KTaN2 is characterized by a band gap of around 2.5 eV. Al23O27N5 is an insulator with a band gap of approximately 6.2 eV. What is the band gap of LaTaO2N? It is approximately 1.9 eV. The band gap in Mn3As2H26S8N10 amounts to about 2.46 eV. Sr3.00N0.92O0.060Sb1.00 exhibits a band gap of around 1.15 eV. NH4Zn2BO3Cl2 has a wider band gap (6.53 eV) than Zn0.07Ga0.93N0.93O0.07 (2.89 eV). Lithium gallium nitride (Li3GaN2) is characterized by a band gap of 4.15 eV. Ca2ZnN2 is a semiconductor with a band gap of approximately 1.6 eV. For gallium nitride, $E_g$ = 3.4 eV.